composition	unit cell (measured)
C13H8O (P21/c, 296 K)	10.26 Å³ per atom